The conduction band of Mg3Sb1.4Bi0.6 lies about 0.27 eV above its valence band.

It takes 1.81 eV to lift an electron across the forbidden gap of Bi4ClI3O4.

Going from CuBiSCl2 to SrBi2Ta2O9, the forbidden gap rises from 1.44 eV to 4.0 eV.